The valence and conduction bands of KThCuS₃ are separated by approximately 2.95 eV.

For Cu₅Zn₈, the band gap is zero.

What is the band gap of KCu₄Se₃? It has none, as it is a metal.

The valence and conduction bands of CuWO₄ are separated by 2.3 eV.